NaBiMo1.5W0.5O8 possesses a band gap of 3.13 eV.

The valence and conduction bands of Rb3Na(MoO4)2 are separated by about 4.84 eV.

It takes around 3.7 eV to lift an electron across the band gap of MgTiO3.

AgCrO2 and CsAu(IO3)4 have band gaps of 1.68 and 2.6 eV, respectively.

The band gap of DyMn2O5 is approximately 1.78 eV.